CsB₃O₅
Energy gap: 7.42 eV

LiB₃O₅
Energy gap: 7.78 eV

HfB
Energy gap: 0 eV

LuRh₄B₄
Energy gap: 0 eV

MgB₂
Energy gap: 0 eV

B₆Th
Energy gap: 0 eV